Some typical values of the band gap are 2.06 eV for samarium orthoferrite (SmFeO3), 3.2 eV for praseodymium chromite, 4.36 eV for zinc tantalate, 6.53 eV for NH4Zn2BO3Cl2, 3.68 eV for Lu0.5Ho0.5VO4 and 1.5 eV for CaCuO2.